| Material | $E_g$ (eV) |
|---|---|
| Ga0.878In0.122As0.113Sb0.887 | 0.58 |
| NiMnSb | 0 |
| HgSb4S8 | 1.68 |
| Ba2InSbSe5 | 1.92 |
| Sb2Se3 | 1.2 |
| SiSbTe3 | 0.6 |
| Ca3AlSb3 | 0.65 |
| Cu3SbSe3 | 0.95 |
| CrSb2 | 0.16 |
| Sr(ZnSb)2 | 0.27 |